Cs3Sb2I9 is a semiconductor whose bandgap is 2.04 eV.

RuSb2 possesses a bandgap of 0.3 eV.

AgPbSbS3's bandgap is around 1.5 eV.

The conduction band of Cu3SbSe3 lies about 0.95 eV above its valence band.